| Crystal | Band gap (eV) |
|---|---|
| TmV₂BiO₈ | 2.61 |
| Tb₄O₄Se₃ | 1.38 |
| La₂Sn₂O₇ | 4.5 |
| Pb₂NbO₂(SeO₃)₂Cl | 3.67 |
| AgIO₃ | 3.4 |
| Ba₅(BO₃)₃F | 5.3 |